The band gap of CePd2In is 0 eV, as it is metallic.

CePt3B is a metal, with no band gap.

CeRhSn is a metallic conductor, and has no band gap.

It takes around 1.3 eV to lift an electron across the band gap of CeErS3.

CeNiSi2 has no band gap: it is a metal.

For Ce3Sn7, the band gap is zero.

The valence and conduction bands of CeClO are separated by about 3.05 eV.

The band gap of CeGa2 is 0 eV, as it is metallic.

The conduction band of Ce2S3 lies approximately 2.0 eV above its valence band.

The band gap of Ce3PtIn11 is 0 eV, as it is metallic.